MnPSe3 possesses a gap of approximately 2.27 eV.

The conduction band of CaMnO3 lies 1.55 eV above its valence band.

What is the gap of Ag2MnSnS4? It is 2.0 eV.

MnB2 has no gap: it is a metal.

The gap of Mn3Sn is 0 eV, as it is metallic.

How wide is the gap in MnSb2S4? It's 1.0 eV.